Table 5. Bandgap of some solids
Material	E_g (eV)
CsB₃O₅	7.42
Ba₃ScInO₅Cu₂S₂	2.41
Mg₃Al₂Si₃O₁₂	8.7
Sr₂YNbO₆	3.9
Pb₂Ge(SeO₃)₄	4.1
NaAu(IO₃)₄	2.6
VO₂	0.65
PbVO₂(SeO₃)F	2.69
KGd(WO₄)₂	4.3
Ag₂BiO₃	1.25